The band gap in GaTe amounts to 1.66 eV. Ga0.917In0.083As0.079Sb0.921 is a semiconductor whose band gap is 0.62 eV. The band gap of FeGa₅U is 0 eV, as it is metallic. Ga₂SeTe₂ has a band gap of 1.27 eV.